Table 8. Band gap of some solids
Material	E_g (eV)
RbZn₂BBr₂O₃	5.79
CuBS₂	3.61
ThPt₂B₂C	0
AlSnBO₄	3.73
B₄Rh₄Sm	0
strontium boride	1.0